Fe1.4Ga0.6O3 possesses a bandgap of 2.46 eV.

For Ga2.5As1.5Se1.5, $E_g$ = 1.6 eV.